Some typical values of the gap are 0 eV for IrSiY and 0.34 eV for CaIrO3.